| Crystal | Band gap (eV) |
|---|---|
| LLF (LiLuF4) | 11.0 |
| lanthanum trifluoride (LaF3) | 9.7 |
| niobium dioxyfluoride (NbO2F) | 3.2 |
| nickel difluoride | 9.0 |